Another example is Mg3Sb1.1Bi0.9, with a band gap of 0.24 eV. MgZn has no band gap: it is a metal. MgSiN2 is known to have a band gap of approximately 5.6 eV. Zn0.5Mg0.5Ga2O4 is a wide-gap material whose band gap is about 4.75 eV.